Eg(SrGeOSe2) = 3.16 eV.

For Tm(FeGe)2, the band gap is zero.

It takes about 1.07 eV to lift an electron across the band gap of Cu2GeS0.6Se2.4.

CaGe3 is a metal (Eg = 0 eV).

For YbCuGe, the band gap is zero.

BaCdGeS4 is a semiconductor with a band gap of 2.58 eV.